Consider ScV0.6P0.4O4, which has a gap of 3.2 eV.

Bi2FeCrO6 is a semiconductor. Its gap is around 1.5 eV.